Cadmium silicon phosphide (CdSiP₂) has a bandgap of 2.2 eV. For CeOs₄P₁₂, the bandgap is approximately 0.3 eV. Eg(gallium(III) phosphate (GaPO₄)) = 7.1 eV. Another example is CdAg₂(PS₃)₂, with a bandgap of 2.49 eV. Mo₄P₃ has no bandgap: it is a metal. Palladium diphosphide (PdP₂) has a bandgap of around 0.65 eV. GaAs0.4P0.6 has a 2.1 eV bandgap. Boron subphosphide (B₆P) possesses a bandgap of 3.3 eV. GaP0.8As0.2 is characterized by a bandgap of 2.2 eV. SrSn(PO₄)₂ is a wide-gap material with a bandgap of approximately 3.76 eV.